The band gap is 3.25 eV for C14H8S2 and 0 eV for VC0.5.